- C9H4N2O (P21/c, 296 K): unit cell (experimental) 10.16 Å³ per atom